Gap
- Ba3Si6O12N2: 5.25 eV
- cobalt(III) oxide: 1.8 eV
- lutetium orthosilicate (Lu2SiO5): 6.6 eV
- strontium yttrate (SrY2O4): 6.1 eV